Cd(LuS2)2
Band gap: 2.5 eV

SnS1.6Se0.4
Band gap: 1.9 eV

PbSnS2
Band gap: 1.05 eV

Ga0.877In0.123As0.112Sb0.888
Band gap: 0.58 eV

Rb3Sb2Br9
Band gap: 2.48 eV

CrSb2
Band gap: 0.16 eV